Table 1. Band gap of some solids
Material	Eg (eV)
SmOCl	4.74
DyOCl	5.72
LiLaMgWO6	3.7
Sr2ZnO2Cl2	3.66
Sm2Ti2O7	3.5
NdGaO3	3.8
Sr2V2O7	2.97
BiOBr0.125I0.875	1.75
TbCrO3	3.27
Ag2GeO3	1.8